Band gap
- Ca5In2Sb6: 0.64 eV
- calcium plumbate: 2.94 eV
- Li3CaMnN3: 1.19 eV
- CaHg: 0 eV
- calcium sulphide: 4.4 eV
- Ca5Ga2Sb6: 0.43 eV